The band gap is 1.1 eV in IrP₂, against 0.65 eV in PdP₂.

CeCd₃P₃ exhibits a band gap of about 0.75 eV.

Consider OsP₄, which has a band gap of around 0.4 eV.

Another example is Ni₃(PO₄)₂, with a band gap of approximately 4.74 eV.

LiZnPS₄ is a wide-gap material with a band gap of 3.38 eV.